LaBr3 has a band gap of 5.3 eV. LaAl3Pd2 has a band gap of 0 eV. It is a metal. LaCd3P3 possesses a band gap of approximately 0.73 eV. LaTe is a metal, with no band gap. What is the band gap of LaNi12B6? It has none, as it is a metal. The band gap of LaZnAsO is around 1.5 eV.